Another example is indium(III) phosphide, with a band gap of about 1.35 eV.

For OsSbS, Eg = 1.2 eV.

Os2Nb is a metal (Eg = 0 eV).

Osmium (Os) is a metal, with no band gap.

Osmium diphosphide's band gap is 1.2 eV.

B2OsY is metallic, so its band gap is 0 eV.

HfOsP is a metal, with no band gap.

The band gap of LaOs4P12 is 0 eV, as it is metallic.

For OsSiZr, the band gap is zero.

OsTa is a metal, with no band gap.